Sm4GaSbS9 is a semiconductor whose forbidden gap is about 2.23 eV. CsCdSmSe3 ($E_g$ = 2.47 eV) is a semiconductor. Cr3Si is a metallic conductor, and has no forbidden gap. How wide is the forbidden gap in CaSiN2 (orthorhombic)? It's approximately 4.16 eV. YSi3Ni has a forbidden gap of 0 eV. It is a metal. Si0.046Ge0.945Sn0.009's forbidden gap is 0.7 eV.